AgGaO₂ (β)
Gap: 2.18 eV

Sr₂MoO₄
Gap: 0 eV

lanthanum stannate (La₂Sn₂O₇)
Gap: 4.5 eV

InSbMoO₆
Gap: 2.9 eV

potassium bismuthate (KBiO₃)
Gap: 2.04 eV

silver iodate
Gap: 3.4 eV

gadolinium oxyorthosilicate (Gd₂SiO₅)
Gap: 5.95 eV

Bi₂W₂O₉
Gap: 3.0 eV

BaSrTa₂(NO₂)₂
Gap: 1.95 eV

lithium manganese(III,IV) oxide (LiMn₂O₄)
Gap: 1.2 eV